| Crystal | Forbidden gap (eV) |
|---|---|
| lithium ditungstate (Li2W2O7) | 4.03 |
| SrCaTa2(NO2)2 | 2.35 |